The band gap is 0 eV for Cr3B4 and 1.96 eV for Ga0.995B0.005Se.